Take the band gap of BiOF to be 3.6 eV. The band gap of BiLi is 0 eV, as it is metallic. Ag₂BiO₃ possesses a band gap of 1.25 eV. The valence and conduction bands of Bi₂ZnOB₂O₆ are separated by about 3.03 eV. Bi₇O₅F₁₁ has a band gap of around 4.05 eV. BiRh is metallic, so its band gap is 0 eV. BiRu has no band gap: it is a metal. LaBiFe₂O₆ is known to have a band gap of 2.17 eV. What is the band gap of Bi2Te1.5S1.5? It is around 0.2 eV. The band gap in SrBiClO₂ amounts to 3.5 eV.